BiPd
Band gap: 0 eV

Ba3Sn0.87Bi2.13Se8
Band gap: 0.79 eV

AgSb0.3Bi2.7S5
Band gap: 0.6 eV

Lu2O2Bi
Band gap: 0 eV